Table 3. Band gap of some solids
Material	Eg (eV)
ZnCd4Te5	1.64
K2TeBr6	2.17
Pb0.85Sn0.15Te	0.11
TeO3	3.25
TeO2	3.8
Se0.5Te0.5	0.75